Laboratory data

As (R-3m, at room temperature, by Raman spectroscopy, on a single crystal) was studied experimentally, and its highest zone-centre phonon equals 256 cm⁻¹.

As measured, EuAsO4 (I41/amd, 1.5 K) is found to have a highest zone-centre phonon of 880.5 cm⁻¹.

As measured, Cr2Ge2Te6 (R-3, layered van der Waals crystal, 270 K) is found to have a highest zone-centre phonon of 293.8 cm⁻¹.

Ni(OH)2 (P-3m1, powder, beta, brucite type, 300 K) was studied experimentally, and its highest zone-centre phonon equals 3636 cm⁻¹.

As measured, KLuS2 (R-3m, 300 K) is found to have a highest zone-centre phonon of 287 cm⁻¹.

As measured, Fe2.59Ti0.41O4 (Fd-3m) is found to have a highest zone-centre phonon of 669 cm⁻¹.

As measured, NaTi(SiO3)2 (C2/c, polycrystal, 300 K) is found to have a highest zone-centre phonon of 1040 cm⁻¹.

PbI2 (P-3m1, film, layered hexagonal, 300 K) was studied experimentally, and its highest zone-centre phonon equals 94.1 cm⁻¹.

As measured, CaUO4 (R-3m, powder) is found to have a highest zone-centre phonon of 695 cm⁻¹.

Zr(WO4)2 (P213, powder, 298 K) was studied experimentally, and its highest zone-centre phonon equals 1030 cm⁻¹.

As measured, Sr2CuWO6 (I4/m, polycrystal, 295 K) is found to have a highest zone-centre phonon of 857 cm⁻¹.

As measured, CaNb2O6 (Pbcn, powder) is found to have a highest zone-centre phonon of 904 cm⁻¹.

As measured, GaSb (F-43m, zinc blende) is found to have a highest zone-centre phonon of 225.6 cm⁻¹.

As measured, Co3O4 (Fd-3m, powder, spinel) is found to have a highest zone-centre phonon of 697 cm⁻¹.

LaNbO4 (C2/c, at room temperature, by Raman spectroscopy, on a polycrystal) was studied experimentally, and its highest zone-centre phonon equals 803 cm⁻¹.

As measured, CuInSe2 (I-42d) is found to have a highest zone-centre phonon of 212 cm⁻¹.